Energy gap
- V2AsC: 0 eV
- BaTa2V2O11: 2.36 eV
- ScVO4: 3.49 eV
- Ti0.875V0.125O2: 2.59 eV